The gap of NbGe2 is 0 eV, as it is metallic.

Nb2Pt is a metal, with no gap.

NbTe4 is a metal, with no gap.

It takes about 4.95 eV to lift an electron across the gap of SmNbO4.

The conduction band of NaNbO3 lies 3.4 eV above its valence band.

The gap of Nb5SiB2 is 0 eV, as it is metallic.